The valence and conduction bands of Li4P2S6 are separated by 3.74 eV. NaTePO5 has a wider energy gap (3.83 eV) than K2Ce(PO4)2 (2.46 eV). K4GeP4S12's energy gap is 3.0 eV. Nb2P5 is a metal, with no energy gap. Eg(InPS4) = 3.44 eV. CdP4 is known to have an energy gap of approximately 1.0 eV. The energy gap of Ni2P is 0 eV, as it is metallic. Eu(CdP)2 has a wider energy gap (1.23 eV) than CeRu4P12 (0.08 eV).